For Tl4GeS4, Eg = 2.1 eV. Consider Tl4SiS4, which has a band gap of about 2.2 eV. La0.92Bi1.08S3 is a semiconductor with a band gap of 0.98 eV. With a band gap of 3.6 eV, CsLaGeS4 is a wide-gap material. The band gap in Cu2Tl2SnS4 amounts to approximately 1.4 eV. Eg(LaS0.813Se0.187F) = 2.53 eV.